MgZn2 (P63/mmc, roughly) | lab-measured | melting point 860 K
KBH4 (Fm-3m, powder) | lab-measured | melting point 879 K
Gd (Im-3m) | lab-measured | melting point 1586 K
Gd2O3 (Im-3m) | lab-measured | melting point 2712 K
Be (Im-3m) | lab-measured | melting point 1563 K
EuIn2 (P63/mmc) | lab-measured | melting point 1253 K
CuMn3As2 (Pnma) | lab-measured | melting point 1166 K
Mn3O4 (Fd-3m, powder) | lab-measured | melting point 1846 K